Eg(CuAlGaO4) = 1.87 eV.

PrZnAsO possesses a band gap of approximately 1.9 eV.

Consider Ti0.95Zr0.05O2, which has a band gap of 2.81 eV.

Nb2Sn2O7 possesses a band gap of around 2.3 eV.

Take the band gap of Sr2Ta2O7 to be about 4.6 eV.

With a band gap of 4.1 eV, Li2WO4 is a wide-gap material.